GaS is a semiconductor with a band gap of 2.5 eV. LiBa₂GaS₄ has a 3.54 eV band gap. CuBiSCl₂ has a band gap of 1.44 eV. MgEr₂S₄ and Sr₃GeOS₄ have band gaps of 2.38 and 4.1 eV, respectively. For Cu₃BiS₃, the band gap is around 1.2 eV.